Measurements on LiBr (Fm-3m, 298.15 K) yield a Grüneisen parameter of 1.7.
Measurements on V (Im-3m, 298 K) yield a Grüneisen parameter of 1.23.
By experiment, one obtains for NaI (Fm-3m, 298.15 K) a Grüneisen parameter of 1.9.